Reported measurements

Experiment gives RbTiOPO4 (Pna21, along a, 305 K) a linear thermal expansion coefficient of 9.44 10⁻⁶/K. Experiment gives LiCoO2 (R-3m, polycrystal, 95% dense, 323 to 673 K) a linear thermal expansion coefficient of 13 10⁻⁶/K. Experiments find that Fe2N0.65C0.27 (P-31m, 295 to 573 K) has a linear thermal expansion coefficient of 17.7 10⁻⁶/K.